Table 1. Band gap of some solids
Material	E_g (eV)
NaBiMoWO8	3.24
NaSnP	0.95
NaVO3	3.1
NaInSnS4	2.4
Na0.5Bi2.5Nb2O9	3.46
Cs2NaVCl6	2.64